Table 7. Gap of some solids
Material	$E_g$ (eV)
Bi12GeO20	3.25
BaZr0.9999Bi0.0001O3	4.9
Bi4O5I2	2.18
Bi3Te	0